The band gap of Cu3SbSe4 is around 0.31 eV.

BaV2SeO8 is characterized by a band gap of 2.13 eV.